Ca2CuCl2O2 (I4/mmm) by measurement -> unit cell a = 3.866 Å, c = 14.975 Å, 15.99 Å³ per atom
NaGe2N3 (Cmc21, powder) by measurement -> unit cell a = 9.866 Å, b = 5.783 Å, c = 5.122 Å
Zr2CoNi (P21/m) by measurement -> unit cell a = 3.274 Å, b = 4.05 Å
TmHSO5 (P21/c, 100 K) by measurement -> unit cell 10.72 Å³ per atom
Ti4.944Si2.832Al0.224 (P63/mcm) by measurement -> unit cell a = 7.464 Å, c = 5.152 Å
Sr3TaGa3Si2O14 (P321) by measurement -> unit cell a = 8.293 Å, c = 5.078 Å, 13.15 Å³ per atom
NaY(WO4)2 (I41/a) by measurement -> unit cell a = 5.205 Å, c = 11.251 Å
YVO4 (I41/a, powder) by measurement -> unit cell a = 5.04 Å, c = 11.24 Å
Ho2O3 (Ia-3) by measurement -> unit cell a = 10.606 Å, 14.91 Å³ per atom
LiNbO3 (R3c) by measurement -> unit cell a = 5.15 Å, c = 13.865 Å, 10.62 Å³ per atom
Mg4Ta2O9 (P-3c1) by measurement -> unit cell a = 5.165 Å, c = 14.046 Å, 10.82 Å³ per atom
C3H3N4O8F (P21/c, 173 K) by measurement -> unit cell 10.91 Å³ per atom
Ge1.955Sb1.865Te4.748Pb0.432 (P-3m1, film) by measurement -> unit cell a = 4.272 Å
CsNdNb2O7 (Pmc21, powder, 295 K) by measurement -> unit cell a = 11.159 Å, b = 5.45 Å, c = 5.471 Å
CaCu3Ru4O12 (Im-3, powder, 295 K) by measurement -> unit cell a = 7.421 Å
AlCrMo6H38O40 (P-1, 290 K) by measurement -> unit cell 9.79 Å³ per atom
Y0.9Gd0.1Fe2H4.2 (C2/m, powder, M2, monoclinic distorted C15 hydride, 300 K) by measurement -> unit cell a = 9.462 Å, b = 5.754 Å, c = 5.53 Å
CeVO4 (I41/a) by measurement -> unit cell a = 5.165 Å, c = 11.848 Å
Mo4H8N2O13 (P-1) by measurement -> unit cell 10.94 Å³ per atom
C12H20AuF6N4Sb (P-1, 200 K) by measurement -> unit cell 10.53 Å³ per atom
C8H10N2O6 (P1, 293 K) by measurement -> unit cell a = 4.918 Å, b = 5.49 Å, c = 9.532 Å
MnH2Cl2O (Pnma, 298 K) by measurement -> unit cell a = 9.034 Å, b = 3.687 Å, c = 11.536 Å, 16.01 Å³ per atom
Sc2O3 (I213) by measurement -> unit cell a = 9.79 Å, 11.73 Å³ per atom
CdI2 (P3m1) by measurement -> unit cell a = 4.24 Å, c = 102.52 Å, 35.47 Å³ per atom